Band gap
- Ba₂B₅O₉Cl: 6.56 eV
- Ba₄Ga₄SnSe₁₂: 2.16 eV